For OsSbS, $E_g$ = 1.2 eV.

K₂Cu₂ThS₄ exhibits a bandgap of 2.17 eV.

Li₄MgGe₂S₇ is a wide-gap material with a bandgap of around 4.12 eV.

The bandgap of nickel subsulfide (Ni₃S₂) is 0 eV, as it is metallic.